KSb5S8
Band gap: 1.82 eV

KAgTeS3
Band gap: 2.4 eV

InGaS3
Band gap: 2.73 eV

CdAg2(PS3)2
Band gap: 2.49 eV